For caesium hexachloroplatinate, the bandgap is 2.16 eV.

For platinum, the bandgap is zero.

The conduction band of rubidium hexaiodoplatinate (Rb₂PtI₆) lies around 1.33 eV above its valence band.

UPtGa is a metal ($E_g$ = 0 eV).